For CePd2Si2, the band gap is zero. What is the band gap of cerium dialuminide? It has none, as it is a metal. CeIr2Si2 is a metal, with no band gap. What is the band gap of CeNi? It has none, as it is a metal.